It takes approximately 4.33 eV to lift an electron across the band gap of Cs₃ZnI₅. What is the band gap of Cs₂TiI₂Br₄? It is 1.38 eV. Cesium titanium iodide (Cs₂TiI₆) has a 1.02 eV band gap. CsAu(IO₃)₄ is known to have a band gap of 2.6 eV. For Cs₃Bi₂I₆Cl₃, the band gap is 2.07 eV. Cs₂Ag₂SnS₄ exhibits a band gap of around 2.72 eV.